| Material | $E_g$ (eV) |
|---|---|
| lithium magnesium germanate | 5.47 |
| MgZn2 | 0 |